The conduction band of VAl(TeO4)2 lies 2.9 eV above its valence band. Cu0.88Ag0.1InTe2 exhibits a forbidden gap of approximately 0.96 eV. The forbidden gap in BaTeO3 (P21/m) amounts to 3.7 eV. The forbidden gap in Zn3Pb3TeP2O14 amounts to approximately 4.9 eV. Cd0.95Be0.05Te is known to have a forbidden gap of approximately 1.64 eV. $E_g$(Ge8Sb2Te11) = 0.58 eV. With a forbidden gap of around 0.27 eV, FeSb2Te is a narrow-gap material. What is the forbidden gap of Sc6NiTe2? It has none, as it is a metal. For iridium ditelluride (IrTe2), the forbidden gap is zero. Cd0.877Zn0.123Te is known to have a forbidden gap of 1.58 eV.